Table 4. Bandgap of some solids
Material	$E_g$ (eV)
Fe₃C	0
CuH₃C₄IN	2.28
CaMgSi	0.26
Ca	0
Ca₂CdTeO₆	3.9
CaRuO₃	0